Zr3Ir is a metal, with no band gap. Eg(zirconium triselenide) = 1.1 eV. The band gap of Ba4Hf1.056Zr2.944S12 is 1.88 eV. Zirconium(III) nitride is a metal, with no band gap.